With a band gap of 1.3 eV, Cu2ZnSn0.8Si0.2Se4 is a semiconductor. Zn5CdSe6 is known to have a band gap of about 2.43 eV.